| Material | Gap (eV) |
|---|---|
| Hg3AsS4Br | 2.43 |
| Pb2BO3Br | 3.33 |
| RbPb2Br5 | 3.51 |
| CsPb2Br5 | 3.4 |
| antimony selenide bromide | 1.84 |
| CLYB | 5.7 |
| lanthanum oxybromide | 5.35 |
| mercuric bromide | 3.6 |
| sodium bromide | 7.5 |
| Cs2TiI2Br4 | 1.38 |